TlSbP2Se6
Band gap: 1.68 eV

Tl4Sn5S12
Band gap: 1.51 eV